According to lab measurements, LuF3 (Pnma, 295 K) has a highest zone-centre phonon of 528 cm⁻¹.
In the laboratory, AgI (P63mc, nanostructure) shows a highest zone-centre phonon of 112 cm⁻¹.
In the laboratory, CuH4Pb2(ClO2)2 (P4mm) shows a highest zone-centre phonon of 3525 cm⁻¹.
In the laboratory, Hg2Br2 (I4/mmm, tetragonal) shows a highest zone-centre phonon of 221 cm⁻¹.
According to lab measurements, Sr2MgWO6 (I4/m, powder) has a highest zone-centre phonon of 857 cm⁻¹.
According to lab measurements, Sc2O3 (Ia-3, powder) has a highest zone-centre phonon of 669 cm⁻¹.
According to lab measurements, SrMoO4 (I41/a) has a highest zone-centre phonon of 888 cm⁻¹.
According to lab measurements, Sr3Ir2O7 (I4/mmm) has a highest zone-centre phonon of 639 cm⁻¹.
In the laboratory, Nb3Sb (Pm-3n, 283 K) shows a highest zone-centre phonon of 257 cm⁻¹.
According to lab measurements, Nd2O3 (Ia-3, powder) has a highest zone-centre phonon of 539 cm⁻¹.
According to lab measurements, Zn0.6Mn0.4Se (F-43m, 80 K) has a highest zone-centre phonon of 221.1 cm⁻¹.
In the laboratory, Ga2O3 (C2/m, monoclinic beta, 300 K) shows a highest zone-centre phonon of 766.7 cm⁻¹.
According to lab measurements, Ce(OH)3 (P63/m, nanostructure) has a highest zone-centre phonon of 3606 cm⁻¹.
In the laboratory, AgCSN (C2/c, powder) shows a highest zone-centre phonon of 2150 cm⁻¹.
According to lab measurements, C10H10Fe (P21/c, 295 K) has a highest zone-centre phonon of 3101 cm⁻¹.
In the laboratory, C7H6ClN3O4S2 (P1, powder) shows a highest zone-centre phonon of 3344 cm⁻¹.